The band gap is 0 eV for B12Y, 0 eV for Cr2B, 0 eV for LaB4, 0 eV for LaPd2B2C, 2.41 eV for Ba3ScInO5Cu2S2 and 3.7 eV for BaSe.